BiPd2 has no gap: it is a metal.

How wide is the gap in Rb2PdC2? It's 2.77 eV.

It takes 4.23 eV to lift an electron across the gap of PbBr2.

Tl4PbI6's gap is approximately 2.35 eV.